Cs3Cu2I5 is known to have a band gap of 3.8 eV. Fe(IO3)3 is a semiconductor whose band gap is around 2.1 eV. HgI has a band gap of 2.37 eV. Pb5S2I6 is a semiconductor whose band gap is approximately 1.8 eV. The valence and conduction bands of Hg3S2I2 are separated by around 2.25 eV. CsIO2F2 is a wide-gap material whose band gap is approximately 4.5 eV. How wide is the band gap in Cs2AgBr2I? It's approximately 3.53 eV. The band gap of AgI (wurtzite) is 3.0 eV. The band gap of Cs2TeI6 (1.5 eV) is narrower than that of BaPd(IO3)4 (1.97 eV).